Measured properties

Researchers measured KEuPSe4 (P21/m, at an unstated temperature) and found that its optical gap is 1.88 eV.

Researchers measured NdCuO2 (R-3m, powder) and found that its optical gap is 3.14 eV.

When TmCrO3 (Pnma, from a Tauc plot for a direct gap, at an unstated temperature, by diffuse reflectance, on a powder) is measured, the optical gap is 3.29 eV.

When WSe2 (P63/mmc, monolayer, micro-photoluminescence, 10 K) is measured, the optical gap is 1.75 eV.